SbI3(S8)3 exhibits a bandgap of around 2.52 eV. For KSb5S8, the bandgap is around 1.82 eV. What is the bandgap of Ba2As1.25Sb0.75S5? It is approximately 1.82 eV. How wide is the bandgap in Ga0.75In0.25Sb? It's 0.5 eV. The bandgap is 4.7 eV in Ca2GdSbO6, against 0.09 eV in Sb2Se1.5Te1.5. What is the bandgap of SrPd2Sb2? It has none, as it is a metal. The conduction band of InAs0.4Sb0.6 lies 0.1 eV above its valence band. The bandgap in CdSb amounts to about 0.45 eV. What is the bandgap of Mg3Sb1.1Bi0.9? It is 0.24 eV.